For Pr₃IrO₇, the gap is 0.5 eV. Ge₁₀Ir₄Lu₅ has no gap: it is a metal. Take the gap of BaIrO₃ to be about 0.15 eV. IrSn₂ is a metal (E_g = 0 eV). LaIrP has a gap of 0 eV. It is a metal. Ir₂Y₃ is a metallic conductor, and has no gap.